| Compound | Forbidden gap (eV) |
|---|---|
| Au2Pb | 0 |
| AuZn | 0 |